| Crystal | Forbidden gap (eV) |
|---|---|
| CdSiP2 | 2.2 |
| Ca0.999Eu0.001MgSi2O6 | 7.9 |
| Sr3MgSi2O8 | 5.96 |
| Mg2Ge0.2Si0.8 | 0.79 |
| Co2Si | 0 |
| IrLaSi2 | 0 |